Experimental results

formula	lattice energy (experimental) [kJ/mol]
C2H3O2 (P21/c)	130.3
H4CN2O (P-421m, give or take 7)	99.2